It takes 2.85 eV to lift an electron across the band gap of Bi2O3 (α). LaO has a band gap of 0 eV. It is a metal. The conduction band of Li2GeTeO6 lies around 4.65 eV above its valence band. Cr2O3 has a band gap of 3.4 eV.